VS₄ exhibits a band gap of about 1.0 eV.

Mn₂Ga₂S₅ ($E_g$ = 1.58 eV) is a semiconductor.

The accepted value for the band gap of La₃AsS₅Br₂ is 2.83 eV.

Pb2.8SBr1.8I1.9 has a 2.29 eV band gap.